The gap of UMn₂Ge₂ is 0 eV, as it is metallic. Mn₄Si₇ possesses a gap of about 0.6 eV. Mn₃B₄ has a gap of 0 eV. It is a metal. BiMnVO₅ is known to have a gap of about 1.8 eV. Mn₂AlB₂ has no gap: it is a metal. MnSe possesses a gap of approximately 2.5 eV.